Cadmium metal is a metallic conductor, and has no gap.

Cd0.9432Zn0.0568Te is a semiconductor whose gap is 1.55 eV.

Cs2CdGe3S8 is known to have a gap of 3.38 eV.

CdAg has a gap of 0 eV. It is a metal.